Reported measurements

ZnO (P63mc, nanostructure, 295 K): Linear hydrostatic pressure coefficient alpha of the band gap (near-band-edge emission) of wurtzite ZnO nanowires, in the fit E(P) = E(0) + alpha P + beta P^2 up to about 12 GPa; positive means the gap widens under compression by measurement -> value 29.6 meV/GPa
WS2 (P63/mmc): Hydrostatic pressure coefficient dE/dP of the A exciton (lowest direct transition at K, not the indirect fundamental gap) of bulk WS2, at room temperature up to about 1.7 GPa; positive means the energy rises with pressure; uncertainty 1 meV/GPa by measurement -> value 24 meV/GPa
InCuSe2 (I-42d): Pressure coefficient dEg/dP of the direct band gap of chalcopyrite CuInSe2 under hydrostatic pressure, linear up to the transition near 7 GPa (positive: the gap widens on compression) by measurement -> value 30 meV/GPa
CuWO4 (P-1, 295 K): pressure coefficient of the indirect band gap at ambient pressure by measurement -> value -11 meV/GPa
CrVO4 (Cmcm, powder): Pressure coefficient dEg/dP of the direct optical absorption gap (2.62 eV at ambient pressure) of orthorhombic Cmcm CrVO4 under hydrostatic compression, not uniaxial stress, from ambient pressure up to the phase transition near 4 to 4.7 GPa. Positive means the gap widens on compression; uncertainty 0.3 meV/GPa by measurement -> value 1.9 meV/GPa
SnO2 (P42/mnm, 7 K): Hydrostatic pressure coefficient of the fundamental band gap of rutile-type SnO2 at 7 K, dEg/dp (positive means the gap widens under compression) by measurement -> value 62 meV/GPa
Bi2Te3 (R-3m): Pressure coefficient dEg/dP of the optical band gap (indirect absorption edge) of rhombohedral Bi2Te3, from ambient pressure to 5.5 GPa; negative means the gap narrows under compression (159 meV at ambient pressure). Not corrected for the Burstein-Moss shift by measurement -> value -6.4 meV/GPa
InSe (R3m, 3-layer polytype): Pressure coefficient dE/dP of the indirect gap from the additional valence-band maximum (which becomes the highest under pressure) to the conduction-band minimum at Z, above 1 GPa of hydrostatic pressure (positive: the gap widens) by measurement -> value 42 meV/GPa